Values from experiment

compound, source, formation enthalpy [kJ/mol]
InSb (F-43m), measured, -30.5
"RhO2 (P42/mnm, powder, 298.15 K)", measured, -244.9
"PrNi (Cmcm, by direct synthesis calorimetry)", measured, -56.2
"LiHg (Pm-3m, 291 K)", measured, -87